InCuSeS is a semiconductor whose band gap is approximately 1.2 eV.

CuTaO3 is a semiconductor. Its band gap is 2.23 eV.

The accepted value for the band gap of KCuCe2S6 is about 1.8 eV.

The conduction band of CuInS0.8Se1.2 lies approximately 1.09 eV above its valence band.

SrCu2As2 is metallic, so its band gap is 0 eV.

The conduction band of NbCu3Se4 lies approximately 2.14 eV above its valence band.

The valence and conduction bands of SrCuSF are separated by 3.1 eV.

C16H24Br2Cl2CuN2 possesses a band gap of about 2.09 eV.

CuAlSe2 is a semiconductor. Its band gap is 2.67 eV.

Cs2Ga2Se5 has a 2.08 eV band gap.